For KBi₃S₅, the band gap is about 1.26 eV.

Eu(MgBi)₂ is known to have a band gap of 0.3 eV.

AgBiI₄ possesses a band gap of approximately 1.72 eV.

Bi₃Ni is a metallic conductor, and has no band gap.

The valence and conduction bands of Bi₄Ti₃O₁₂ are separated by 3.1 eV.

BiI₃ exhibits a band gap of about 1.7 eV.

Bi₃O₄Cl has a wider band gap (2.8 eV) than BiSeBr (1.5 eV).

How wide is the band gap in NaBi₃O₄Cl₂? It's 3.04 eV.

The band gap in Ba2As1.25Bi0.75Se5 amounts to approximately 1.37 eV.